indium monoantimonide
Forbidden gap: 0.17 eV

Sr₃SbN
Forbidden gap: 1.15 eV

Gd₂FeSbO₇
Forbidden gap: 2.15 eV

RbHgSbSe₃
Forbidden gap: 1.75 eV

Bi(SbTe₂)₃
Forbidden gap: 0.17 eV

Cu₃SbSe₄
Forbidden gap: 0.31 eV